Reported measurements

Experiments find that Ti0.96Sc0.04O2 (I41/amd, nanostructure) has a unit cell of a = 3.811 Å, c = 9.527 Å.
Experiments find that Mo6Ga31 (P-1, powder, triclinic) has a unit cell of a = 9.37 Å, b = 9.47 Å, c = 14.25 Å.
Experiments find that LiH6C4N2Cl (Pca21, 170 K) has a unit cell of a = 7.752 Å, b = 12.568 Å, c = 7.593 Å, 13.21 Å³ per atom.
Experiment gives ScCuO2 (R-3m, 3-layer polytype, film, 240 nm) a unit cell of c = 17.087 Å.
Experiments find that LuMnSi (Pnma, polycrystal, 295 K) has a unit cell of a = 6.825 Å, b = 3.97 Å, c = 7.84 Å.
Experiment gives SrTaO3 (Pm-3m, film, 74 nm) a unit cell of a = 4.05 Å.
Experiments find that Fe2O3 (Pna21, powder, epsilon, orthorhombic, Pna2_1 setting) has a unit cell of a = 5.089 Å, b = 8.786 Å, c = 9.477 Å.
Experiment gives NaGaSi2O6 (C2/c, clinopyroxene (beta, low-density form), 110 K) a unit cell of a = 9.544 Å, b = 8.685 Å, c = 5.266 Å.
Experiments find that Mn3O4 (I41/amd, powder, 10 K) has a unit cell of a = 5.757 Å, c = 9.424 Å.
Experiments find that CeNi4.25Ga0.75 (P6/mmm) has a unit cell of a = 4.926 Å, c = 4.068 Å.
Experiments find that TaBiO4 (Pnna) has a unit cell of a = 5.638 Å, b = 11.773 Å, c = 4.961 Å, 13.72 Å³ per atom.
Experiments find that KYF4 (P32, 293 K) has a unit cell of a = 14.163 Å, c = 10.19 Å, 16.39 Å³ per atom.